According to lab measurements, CdBiS2Br (C2/m, 293.15 K) has a unit cell of c = 9.584 Å.